The band gap is 0 eV for HfNi2Sn, 0 eV for Cu0.8Ni0.2, 1.56 eV for Lu2NiMnO6 and 0 eV for LaMgNi4.